| Material | $E_g$ (eV) |
|---|---|
| LuFe₂O₄ | 0.5 |
| lutetium monosilicide (LuSi) | 0 |
| lutetium(III) iodide | 4.2 |
| ZnLu₂S₄ | 3.7 |